Table 1. Gap of some solids
Material	$E_g$ (eV)
AgBiSeO	0.95
Bi₃SbO₇	2.71
Bi₂TeO₅	3.21
CaBi₄Ti₄O₁₅	3.36
Cs₂NaBiCl₆	3.42
Bi₂YO₄Cl	2.5